| Material | Band gap (eV) |
|---|---|
| iron disilicide (FeSi₂) | 0.85 |
| YFe₂Ge₂ | 0 |
| Fe₃Th₇ | 0 |
| iron monostannide | 0 |